Measured properties

KCuF3 (P4/mbm, in an A-type pattern, down to 4.4 K, by neutron diffraction, on a sample of two mixed polytypes) | lab-measured | magnetic order antiferromagnetic
Ce2Sb (I4/mmm, by magnetic susceptibility, on a single crystal, at low temperature) | lab-measured | magnetic order antiferromagnetic